CuPbAsS3's bandgap is 1.33 eV. Ruthenium diarsenide (RuAs2) is known to have a bandgap of 0.8 eV. La5As2S9Cl3 is characterized by a bandgap of approximately 2.87 eV. Arsenic monosulfide has a 2.5 eV bandgap. Trizinc diarsenide's bandgap is about 0.93 eV. The bandgap of SrOs4As12 is 0 eV, as it is metallic.